CeTe2 (P4/nmm, along c, 2 K): Saturation moment per formula unit (one Ce) of CeTe2-x with Te vacancies, x = 0.15-0.18, at 2 K in a field of about 0.2 T along c (field-induced ferromagnetic state); the total moment, not the change per vacancy by measurement -> value 1.06 muB per formula unit